Ir2Sc has no band gap: it is a metal.

Cu0.68Ag0.3InTe2 is characterized by a band gap of around 0.9 eV.

AgIn2 is a metallic conductor, and has no band gap.

For CuInS0.4Se1.6, Eg = 0.99 eV.

The accepted value for the band gap of InI3 (P21/c) is 2.71 eV.

HgIn2S4 exhibits a band gap of around 2.0 eV.

The band gap of CuInSnSe4 (0.71 eV) is narrower than that of In0.4Ga1.6HgSe4 (1.99 eV).

For Sr2InO3CuSe, Eg = 1.88 eV.

Hg3In2Te6 has a band gap of about 0.72 eV.